Values from experiment

Task: give the experimental result for Ce (P63/mmc).
Answer: unit cell a = 3.65 Å, c = 5.96 Å, 34.38 Å³ per atom

Task: give the experimental result for Cs2Cd3Te4 (Ibam).
Answer: unit cell a = 6.667 Å, b = 13.01 Å, c = 15.39 Å, 37.08 Å³ per atom

Task: give the experimental result for La0.65Ce0.05Sr0.3Mn0.95Cu0.05O3 (R-3c, ceramic, rhombohedral perovskite, hexagonal setting, 300 K).
Answer: unit cell a = 5.5 Å, c = 13.355 Å

Task: give the experimental result for RbAgUS3 (Cmcm, 153 K).
Answer: unit cell c = 10.465 Å

Task: give the experimental result for Co1.4Mn1.6Ga (F-43m).
Answer: unit cell a = 5.826 Å

Task: give the experimental result for Ge2Bi2Te5 (P-3m1).
Answer: unit cell a = 4.286 Å, c = 17.368 Å

Q: What unit cell has been measured for Nb5Ga13 (Cmmm)?
A: a = 3.778 Å, b = 40.335 Å, c = 3.778 Å, 15.99 Å³ per atom.

Task: give the experimental result for Sm2InGe2 (P4/mbm, 120 K).
Answer: unit cell a = 7.381 Å, c = 4.264 Å, 23.23 Å³ per atom

Task: give the experimental result for YInAu2 (Fm-3m).
Answer: unit cell a = 6.905 Å, 20.58 Å³ per atom

Task: give the experimental result for GdOs4P12 (Im-3, powder).
Answer: unit cell a = 8.066 Å

Q: What unit cell has been measured for MgNi3C0.9604B0.0396 (Pm-3m, 295 K)?
A: a = 3.812 Å.

Q: What unit cell has been measured for TeO2 (P212121, 296 K)?
A: c = 8.567 Å.

Task: give the experimental result for C11H19NO4 (P1, 293 K).
Answer: unit cell 9.08 Å³ per atom

Q: What unit cell has been measured for Ti0.918W0.082B2 (P6/mmm)?
A: a = 3.03 Å, c = 3.225 Å.

Q: What unit cell has been measured for SiCCl3F3 (C2/m)?
A: 21.24 Å³ per atom.

Task: give the experimental result for KTaN2 (Pbca, powder, 293 K).
Answer: unit cell a = 5.888 Å, b = 11.866 Å, c = 16.592 Å

Task: give the experimental result for HoZrSb (I4/mmm, powder).
Answer: unit cell c = 16.143 Å

Task: give the experimental result for Ce(AsRu)2 (I4/mmm, powder, 300 K).
Answer: unit cell a = 4.17 Å, c = 10.387 Å

Task: give the experimental result for MnH4Cl2O2 (C2/m).
Answer: unit cell 13.22 Å³ per atom

Q: What unit cell has been measured for C30H14Br2N9 (P-1, 293 K)?
A: a = 6.691 Å, b = 7.82 Å, c = 27.649 Å.

Q: What unit cell has been measured for Zn0.88Pb0.12Cr2Se4 (Fd-3m, doped, cubic spinel, 293 K)?
A: a = 10.496 Å.

Q: What unit cell has been measured for FePd (P4/mmm)?
A: c = 3.714 Å.

Task: give the experimental result for CoTeMoO6 (P21212, 150 K).
Answer: unit cell a = 5.055 Å, b = 5.231 Å, c = 8.808 Å, 12.94 Å³ per atom

Q: What unit cell has been measured for TlC4N4H2 (C2/c, 100 K)?
A: 12.35 Å³ per atom.

Task: give the experimental result for Ti0.9Ta0.1S2 (P-3m1).
Answer: unit cell c = 5.733 Å

Task: give the experimental result for CO2 (Pa-3, 150 K).
Answer: unit cell a = 5.624 Å, 14.82 Å³ per atom

Q: What unit cell has been measured for Cr2GeC (P63/mmc, powder)?
A: a = 2.955 Å, c = 12.107 Å.

Q: What unit cell has been measured for CSeN (P212121, 125 K)?
A: a = 5.045 Å, b = 6.46 Å, c = 15.589 Å, 21.17 Å³ per atom.

Task: give the experimental result for NaSO2 (P2/c).
Answer: unit cell a = 6.404 Å, b = 6.559 Å, c = 6.586 Å

Q: What unit cell has been measured for Dy5(GeSb)2 (Cmce)?
A: a = 14.937 Å, b = 7.879 Å, c = 7.862 Å.

Q: What unit cell has been measured for YGa2 (P6/mmm)?
A: a = 4.2 Å, c = 4.1 Å.

Task: give the experimental result for SrBiClO2 (Cmcm, powder).
Answer: unit cell a = 5.711 Å, b = 12.408 Å, c = 5.589 Å